Values from experiment

| formula | unit cell, experimental |
|---|---|
| C5H9CuNO5 (P-1, 193 K) | 9.8 Å³ per atom |
| ThCoSi (I41md, polycrystal) | a = 4.08 Å, c = 14 Å |
| C17H22N2O2 (P1, 293 K) | 8.8 Å³ per atom |
| YMnO3 (P63cm, 293 K) | a = 6.14 Å, c = 11.41 Å, 12.4 Å³ per atom |